As0.72P0.28
Band gap: 0.17 eV

Ta₃Au
Band gap: 0 eV